$E_g$(CuY3GeS7) = 2.12 eV. CePt4Ge12 is metallic, so its band gap is 0 eV. With a band gap of 2.41 eV, Li2PbGeS4 is a semiconductor. Consider GeS0.46Se0.54, which has a band gap of approximately 1.36 eV. It takes about 1.68 eV to lift an electron across the band gap of Ag2PbGeS4. CeIrGe3 is a metal ($E_g$ = 0 eV). Take the band gap of Eu3Ag2Ge2Se8 to be 2.0 eV. CsTaGeS5 ($E_g$ = 1.99 eV) is a semiconductor. Mn5Ge3 is metallic, so its band gap is 0 eV. UCo2Ge2 is a metallic conductor, and has no band gap.